Values from experiment

Experiment gives Eu0.952Ba0.048O (Fm-3m) a unit cell of a = 5.163 Å.
Experiment gives Nb3Pt0.3Rh0.7 (Pm-3n) a unit cell of a = 5.139 Å.